Take the energy gap of LiMgBi to be about 0.4 eV.

The conduction band of YbV2BiO8 lies 2.6 eV above its valence band.

It takes about 0.94 eV to lift an electron across the energy gap of Ca5Bi2(NH)2.

Cs2NaBiCl6 is characterized by an energy gap of 3.42 eV.